Another example is cesium vanadium trioxide, with a band gap of 3.1 eV. Going from CsNdNb2O7 to cesium hafnium chloride (Cs2HfCl6), the band gap rises from 3.64 eV to 5.6 eV. How wide is the band gap in cesium bismuth bromide? It's 2.54 eV.